Values from experiment

Measurements on Ti0.25Zr0.25Hf0.25Sn0.25O2 (Pbcn, alpha-PbO2 type, orthorhombic, 300 K) yield a unit cell of a = 4.836 Å, b = 5.639 Å, c = 5.138 Å.

By experiment, one obtains for Mg1.94Zn0.06Si (Fm-3m) a unit cell of a = 6.335 Å.

By experiment, one obtains for CdHgC4Se4N4 (I-4, 291 K) a unit cell of a = 11.649 Å, c = 4.513 Å, 21.87 Å³ per atom.

By experiment, one obtains for YFe6Sn6 (Cmcm) a unit cell of a = 8.889 Å, b = 74.4 Å, c = 5.394 Å, 17.15 Å³ per atom.

Measurements on PdAu3 (Fm-3m) yield a unit cell of a = 4.017 Å.

By experiment, one obtains for Ba2LuIrO6 (Fm-3m, powder, 4 K) a unit cell of a = 8.284 Å.

Measurements on TbCo2In (Pmma, 295 K) yield a unit cell of a = 5.028 Å, b = 4.041 Å, c = 7.117 Å.

Measurements on YbMn2Ge2 (I4/mmm) yield a unit cell of a = 4.043 Å, c = 10.941 Å, 17.89 Å³ per atom.

By experiment, one obtains for C3H5NCl (P-1, 100 K) a unit cell of 9.82 Å³ per atom.

Measurements on NaSiBO4 (P63) yield a unit cell of a = 8.035 Å, c = 7.703 Å, 10.25 Å³ per atom.

By experiment, one obtains for Nd2Co12As7 (P63/m, powder, 298 K) a unit cell of a = 9.443 Å, c = 3.79 Å.

By experiment, one obtains for USn3 (Pm-3m) a unit cell of a = 4.626 Å.

Measurements on Si2N2O (Cmc21) yield a unit cell of a = 8.891 Å, b = 5.478 Å, c = 4.83 Å, 11.76 Å³ per atom.

Measurements on Mn0.996Fe0.003Mg0.001CO3 (R-3c) yield a unit cell of a = 4.777 Å, c = 15.666 Å.

By experiment, one obtains for RhGe (P213) a unit cell of a = 4.862 Å.

By experiment, one obtains for Zn0.75Fe2.25O4 (Fd-3m, spinel) a unit cell of a = 8.437 Å.